Measured properties

Cu2O (Pn-3m, 10 K): Peak photon energy of the below-gap luminescence band conventionally assigned to excitons bound at doubly charged (2+) oxygen vacancies in Cu2O, at 10 K (an emission energy, not a level above the valence band; the free exciton emits at 2.04 eV) by measurement -> value 1.72 eV